Experimental results

formula, source, bulk modulus [GPa]
Bi(SbTe2)3 (R-3m), measured, 39
"YH2 (Fm-3m, polycrystal)", measured, 85.34